CuAlGaO4's band gap is approximately 1.87 eV.

Li3AlP2 has a band gap of about 2.75 eV.

Magnesium thioaluminate has a 4.14 eV band gap.

The band gap of Zr3Al2 is 0 eV, as it is metallic.

How wide is the band gap in gadolinium aluminium garnet? It's around 5.87 eV.

What is the band gap of nickel monoaluminide? It has none, as it is a metal.

Al0.44In0.56P exhibits a band gap of approximately 2.33 eV.

The band gap in aluminum antimonide (AlSb) amounts to 1.6 eV.

The band gap in beryllium aluminum silicate (Be3Al2Si6O18) amounts to 8.9 eV.

Si2Al4O4N4 exhibits a band gap of approximately 5.0 eV.